Dysprosium (Dy) is a metal ($E_g$ = 0 eV). ZnDy₂S₄ is known to have a band gap of 3.1 eV. Dysprosium oxychloride has a 5.72 eV band gap. Dy₂Mo₂O₇ possesses a band gap of 0.17 eV. It takes about 3.47 eV to lift an electron across the band gap of Cu₆Ge₆O₁₈. The band gap of CuPd is 0 eV, as it is metallic. Take the band gap of Cu2.06Zn1.02Ge0.57Si0.41Se4 to be 1.54 eV. Consider copper(I) bromide (CuBr), which has a band gap of 2.99 eV. The conduction band of SrCuSF lies around 3.1 eV above its valence band. The accepted value for the band gap of Sr₂InO₃CuS is approximately 2.29 eV.